For TaSe3, the band gap is zero. $E_g$(Cu1.95Zn1.00Ge0.37Si0.64Se4) = 1.78 eV. What is the band gap of CsCdTbSe3? It is 2.67 eV. CsNi2Se2 is a metal, with no band gap. Cs4GeP4Se12 exhibits a band gap of 2.0 eV. ZnIn2Se4 is known to have a band gap of 1.82 eV.